- AlN (P63mc, for the Γ₅ exciton, at 10 K, by cathodoluminescence, on a homoepitaxial film): exciton binding (lab-measured) 0.057 eV
- GaTe (C2/m, roughly, extrapolated from 10 K, by photoreflectance, on a single crystal): exciton binding (lab-measured) 0.018 eV
- AgCl (Fm-3m, roughly, for the indirect exciton): exciton binding (lab-measured) 0.04 eV
- CuI (F-43m, roughly): exciton binding (lab-measured) 0.058 eV
- SnO2 (P42/mnm, from the exciton spectra): exciton binding (lab-measured) 0.03 eV